For SrPd₂Sb₂, the energy gap is zero. The energy gap of SrRu₂As₂ is 0 eV, as it is metallic.